{"formula": "SrO (Fm-3m)", "source": "experimental", "band gap [eV]": 5.7}
{"formula": "Ag2WO4 (Pnn2, nanostructure, orthorhombic, UV-vis diffuse reflectance)", "source": "experimental", "band gap [eV]": 3.1}
{"formula": "CsEuAsS3 (P21/c)", "source": "experimental", "band gap [eV]": 2.0}
{"formula": "Ga2SbAs (F-43m, low-temperature photoluminescence)", "source": "experimental", "band gap [eV]": 0.78}